In the laboratory, LiCo2P3O10 (P21/m, 298 K) shows a unit cell of 11.2 Å³ per atom.